Experimental results

| composition | mean speed of sound [km/s], experimental |
|---|---|
| Fe2SiO4 (Pnma) | 3.8 |